Table 3. Band gap of some solids
Material	Eg (eV)
BaCoSO	1.3
BaPtP	0